It takes about 2.0 eV to lift an electron across the band gap of Li₂ZnSnSe₄. Consider Cs2SnI3.18Br2.82, which has a band gap of 1.52 eV. With a band gap of approximately 4.2 eV, sodium metastannate is a wide-gap material. For SnTa₃, the band gap is zero.